Table 3. Band gap of some solids
Material	E_g (eV)
AuTh2	0
thorium nitride fluoride (ThNF)	3.0
thorium sesquicarbide (Th2C3)	0
ThTc2	0
thorium	0
K2Cu2ThS4	2.17